K2ZnTe2 has a wider forbidden gap (3.0 eV) than Sm2Te3 (0.7 eV). The conduction band of Ba2ZnTeO6 lies 3.52 eV above its valence band. How wide is the forbidden gap in La2Te3? It's 1.4 eV. Zn3Ga2Te6 and MgTe have forbidden gaps of 1.53 and 3.5 eV, respectively. CoTeO4 is a semiconductor. Its forbidden gap is 2.42 eV. Cd0.2595Hg0.7405Te is characterized by a forbidden gap of approximately 0.16 eV. E_g(Te) = 0.33 eV. Ag3AuTe2 (E_g = 0.58 eV) is a semiconductor.